Reported measurements

## C42H40F4N4S2 (P-1, 293 K)
Lab-measured results
unit cell: a = 7.103 Å, b = 8.078 Å, c = 17.592 Å

## YbBi2 (Cmcm, 295 K)
Lab-measured results
unit cell: a = 4.618 Å, b = 17.014 Å, c = 4.414 Å

## Na2MnCrF7 (P3121)
Lab-measured results
unit cell: a = 7.421 Å, c = 18.166 Å, 13.13 Å³ per atom

## GeS2 (P21/c, monoclinic layered, 300 K)
Lab-measured results
unit cell: a = 6.695 Å, b = 16.037 Å, c = 11.423 Å